| Compound | Band gap (eV) |
|---|---|
| zinc tin antimonide | 0.4 |
| Sr₂ZnTeO₆ | 4.14 |
| CsYbZnS₃ | 2.61 |
| zinc indium telluride (ZnIn₂Te₄) | 1.4 |
| zinc metavanadate (ZnV₂O₆) | 2.09 |
| Ag0.5In0.5ZnS2 | 1.95 |